Reported measurements

- Mg2Si (Fm-3m, polycrystal): Slope of the Raman-active F2g phonon frequency with Sn fraction x in Mg2Si1-xSnx at room temperature, from a linear fit over x = 0 to 1 (259 cm-1 at x = 0); negative means the mode softens as Sn replaces Si: value (experimental) -38 cm-1 per unit x